Measured properties

compound, source, unit cell
DyHg (Pm-3m), measured, "a = 3.676 Å, 24.84 Å³ per atom"
"Cu1.99Cd1.12Sn0.837Ga0.12Se4 (I-42m, 295 K)", measured, "a = 5.824 Å, c = 11.412 Å"